Table 2. Forbidden gap of some solids
Material	E_g (eV)
Hg3Se2Cl2	3.2
lanthanum chloride	7.0
rubidium hexachlorotellurate	2.38
tungsten dioxydichloride (WO2Cl2)	2.8
cesium chloride (CsCl)	8.3
CsPbBr0.3Cl2.7	2.86
lithium chloride (LiCl)	9.4
nickelous chloride	4.7
hafnium nitride chloride (HfNCl)	3.5
cobaltous chloride (CoCl2)	3.35